Bi1.5Sb0.5YO4Cl ($E_g$ = 2.1 eV) is a semiconductor.

What is the band gap of CsPbBr2Cl? It is 2.57 eV.

CrOCl possesses a band gap of about 2.8 eV.

The band gap in Cs2SnCl2.97Br3.03 amounts to 3.59 eV.

Re6Se8Cl2 has a 1.58 eV band gap.

It takes 2.53 eV to lift an electron across the band gap of CsPbBr1.8Cl1.2.

BaBiClO2 is a wide-gap material whose band gap is 3.71 eV.

The band gap is 3.51 eV in CsNiCl3, against 2.5 eV in Pb4SCl6.

RbCl exhibits a band gap of 8.29 eV.